Bandgap
- niobium carbide: 0 eV
- magnesium metaniobate: 4.2 eV
- Nb3Te4: 0 eV
- niobium dioxide: 0.88 eV
- Nb3Te: 0 eV
- NbAgSe2O7: 3.12 eV
- Bi2GaNbO7: 2.75 eV
- Nb2Ru3: 0 eV
- Nb0.6Ru0.4: 0 eV
- NbNi2Al: 0 eV